SiO2.056H0.112 (P42/mnm, 4-layer polytype) was studied experimentally, and its unit cell equals a = 4.195 Å, c = 2.665 Å.
As measured, H16C6BrN (P21, 295 K) is found to have a unit cell of 9.36 Å³ per atom.
SrPbO3 (Pnma, powder) was studied experimentally, and its unit cell equals c = 5.863 Å.
MnCoMo3O8 (P63mc, 298 K) was studied experimentally, and its unit cell equals a = 5.784 Å, c = 10.079 Å.